As measured, Th2Zn (I4/mcm) is found to have a melting point of 1328 K.
Gd2.97Nd0.03Ga5O12 (Ia-3d) was studied experimentally, and its melting point equals 2003 K.
NaS2 (I-42d) was studied experimentally, and its melting point equals 558 K.
As measured, Tl3AsS3 (R3m) is found to have a melting point of 598 K.
As measured, CeZn (Pm-3m) is found to have a melting point of 1098 K.
Cd3As2 (Fm-3m) was studied experimentally, and its melting point equals 989.4 K.
CdSb (Pbca) was studied experimentally, and its melting point equals 729 K.
As measured, Bi2Rh3Se2 (C2/m, polycrystal) is found to have a melting point of 1179 K.
As measured, Cl4MoO (P-1) is found to have a melting point of 373 K.
LiYF4 (I41/a, by differential thermal analysis) was studied experimentally, and its melting point equals 1103 K.
As measured, TiPd (Pm-3m) is found to have a melting point of 1673 K.
IrSi (Pnma) was studied experimentally, and its melting point equals 1980 K.
As measured, FeCo2Si (Fm-3m, polycrystal) is found to have a melting point of 1517 K.
As measured, CrF5 (Pbcm) is found to have a melting point of 307 K.
C4H5N3O2 (Pnma) was studied experimentally, and its melting point equals 353 K.
LaInO3 (Pnma) was studied experimentally, and its melting point equals 2153 K.